Laboratory data

When DyFe4Al8 (I4/mmm, roughly, of the Fe moments, by Mössbauer spectroscopy, for Fe) is measured, the Néel temperature is 180 K.

When CaTcO3 (Pnma, roughly, by neutron diffraction) is measured, the Néel temperature is 800 K.

Researchers measured GdIn3 (Pm-3m, by magnetic susceptibility, on a single crystal) and found that its Néel temperature is 46 K.

When MnNiGe (Pnma, of the Mn moments, for Mn) is measured, the Néel temperature is 346 K.

Researchers measured InCrO3 (Pnma, from susceptibility and heat capacity) and found that its Néel temperature is 93 K.

Researchers measured Ba3PrRu2O9 (P63/mmc, of the Pr moments, by magnetic susceptibility and specific heat, for Pr) and found that its Néel temperature is 10.5 K.

Researchers measured KVOPO4 (Pna21, roughly, from the specific heat, on a polycrystal) and found that its Néel temperature is 2.7 K.

Researchers measured O6RhSr4 (R-3c, give or take 0.5, by neutron diffraction, on a polycrystal) and found that its Néel temperature is 7.4 K.

When Ba2FeSbS5 (Pnma, by neutron diffraction, on a powder) is measured, the Néel temperature is 12.1 K.

When CaFe3O5 (Cmcm, by neutron diffraction, on a powder) is measured, the Néel temperature is 289 K.

When YbMnO3 (P63cm, roughly, of the Mn moments, by neutron diffraction, on a powder, for Mn) is measured, the Néel temperature is 85 K.

When ErPd2Sn (Fm-3m, by neutron scattering) is measured, the Néel temperature is 1 K.